Experimental results

Measurements on ZnS (F-43m, 16 K) yield a highest zone-centre phonon of 278 cm⁻¹. By experiment, one obtains for KNaMoO2F4 (P4/nmm) a highest zone-centre phonon of 969 cm⁻¹. Measurements on BiSe (P-3m1) yield a highest zone-centre phonon of 156 cm⁻¹. By experiment, one obtains for C14H16N3O7V (Pbcm) a highest zone-centre phonon of 3510 cm⁻¹.